How wide is the energy gap in Zn3In2S6? It's approximately 2.81 eV.

Take the energy gap of LaS0.108Se0.892F to be about 2.23 eV.